Experimental results

composition	thermal conductivity (lab-measured) [W/(m K)]
GaSb (F-43m, 300 K)	36
AgGaS2 (I-42d, along c, 300 K)	1.4